## C2H6Zn (P42/mnm)
Experimental results
melting point: 231 K

## Ta2TiO7 (C2/m)
Experimental results
melting point: 1948 K

## NaNO2 (Immm)
Experimental results
melting point: 557 K

## HgCl2 (Pnma)
Experimental results
melting point: 549 K